Task: give the experimental result for C10H8Cl2CoN2 (P-1, 180 K).
Answer: unit cell 11.46 Å³ per atom